The band gap in CoSb₂ amounts to approximately 0.17 eV.

IrSb₂ has a 0.98 eV band gap.

With a band gap of 1.2 eV, RuSb₂Te is a semiconductor.

Another example is KHgSb, with a band gap of around 0.2 eV.